The conduction band of Cu2ZnSiTe4 lies around 1.47 eV above its valence band. MnCdTe2 is a semiconductor. Its band gap is 2.1 eV. Consider ZnSe0.5Te0.5, which has a band gap of about 2.3 eV. K6CdTe4 has a band gap of about 2.51 eV.